Reported measurements

According to lab measurements, Fe3Ge (Fm-3m) has a saturation moment per atom of 1.323 μB. According to lab measurements, URhGa (P-62m, 1.8 K) has a saturation moment per atom of 0.39 μB. In the laboratory, Eu2MnSi2O7 (P-421m, powder, 1.8 K) shows a saturation moment per atom of 0.75 μB. According to lab measurements, YbTaO4 (P2/c, powder, M' monoclinic) has a saturation moment per atom of 0.249 μB. According to lab measurements, CeAlGe (I41md, along c, 1.8 K) has a saturation moment per atom of 0.4 μB. According to lab measurements, UTeS (Pnma) has a saturation moment per atom of 0.5167 μB. According to lab measurements, EuZnIn (Imma, 5 K) has a saturation moment per atom of 2.333 μB. In the laboratory, CeIn2Pd (Cmcm, powder, 4.2 K) shows a saturation moment per atom of 0.4 μB. In the laboratory, Fe2N0.91 (P6322, powder, hexagonal epsilon, 80 K) shows a saturation moment per atom of 0.5436 μB. In the laboratory, Ba3CoSb2O9 (P63/mmc, along c, 1.3 K) shows a saturation moment per atom of 0.1293 μB. According to lab measurements, GdCo3NiB (P6/mmm, 4.2 K) has a saturation moment per atom of 0.76 μB. According to lab measurements, CeNi4Mn (F-43m, cubic MgCu4Sn-type, 2 K) has a saturation moment per atom of 0.8233 μB. In the laboratory, FeCr2S4 (Fd-3m, normal spinel, 4.2 K) shows a saturation moment per atom of 0.2686 μB. In the laboratory, LaCoPO (P4/nmm, powder, tetragonal ZrCuSiAs type (1111), 2 K) shows a saturation moment per atom of 0.0825 μB. According to lab measurements, TbMn6Sn6 (P6/mmm, 2 K) has a saturation moment per atom of 0.3538 μB. In the laboratory, MgMn6Ge6 (P6/mmm, polycrystal, 5 K) shows a saturation moment per atom of 0.9385 μB. In the laboratory, NiMnSb (F-43m) shows a saturation moment per atom of 1.283 μB. In the laboratory, YFe3 (R-3m) shows a saturation moment per atom of 1.31 μB. According to lab measurements, Co2VAl (Fm-3m) has a saturation moment per atom of 0.4875 μB. According to lab measurements, Ba2CoGe2O7 (P-421m, along c, 0.5 K) has a saturation moment per atom of 0.2583 μB. In the laboratory, AlFe2Mn (Fm-3m) shows a saturation moment per atom of 0.33 μB. According to lab measurements, Mn(SbO3)2 (P-31m, powder, 2.4 K) has a saturation moment per atom of 0.5444 μB. In the laboratory, Fe2NiSi (F-43m, inverse Heusler, Hg2CuTi type) shows a saturation moment per atom of 1.025 μB. In the laboratory, EuGd2O4 (Pnma, powder) shows a saturation moment per atom of 3 μB. According to lab measurements, CoS2 (Pa-3, cubic pyrite, 2 K) has a saturation moment per atom of 0.3167 μB. In the laboratory, Cd0.8Cu0.2Cr2S4 (Fd-3m) shows a saturation moment per atom of 0.6814 μB. According to lab measurements, HoCo2Ge2 (I4/mmm, along c, 1.85 K) has a saturation moment per atom of 1.78 μB. According to lab measurements, TbCo1.2Ni0.8B2C (I4/mmm, 2 K) has a saturation moment per atom of 1.283 μB. According to lab measurements, Fe3.231Co0.069Ge (P63/mmc, 5 K) has a saturation moment per atom of 1.574 μB. According to lab measurements, FeB (Pnma, beta-FeB type, 4 K) has a saturation moment per atom of 0.55 μB. According to lab measurements, Fe0.25Pd0.75 (Fm-3m) has a saturation moment per atom of 1.004 μB. In the laboratory, Co2Cr0.6Fe0.4Al (Fm-3m, L2_1 Heusler, partly disordered) shows a saturation moment per atom of 0.8725 μB.